RbPb₂Nb₃O₁₀
Band gap: 2.6 eV

PbBi0.4Sb1.6Te4
Band gap: 0.16 eV

Pb₂GeS₄
Band gap: 2.29 eV

Pb0.91Ge0.09Se
Band gap: 0.28 eV

Ag₅Pb₂O₆
Band gap: 0 eV

Pb0.8Sn0.2Te
Band gap: 0.2 eV